Bandgap
- Ag5P(S2Cl)2: 2.71 eV
- Te2P2O9: 4.3 eV
- LaCoPO: 0 eV
- PdP2: 0.65 eV
- KAg2PS4: 2.92 eV
- FeP2: 0.37 eV
- Rb2AgPS4: 2.6 eV
- Cu2PHO5: 3.2 eV
- Cd4P2Cl3: 2.21 eV
- CeFe4P12: 0.13 eV